B₄Rh₄Th is a metal (Eg = 0 eV).

Consider Th₃P₄, which has a band gap of 0.43 eV.